Laboratory data

Ba2HfF8 (Pnma, 301 K) was studied experimentally, and its unit cell equals a = 9.733 Å.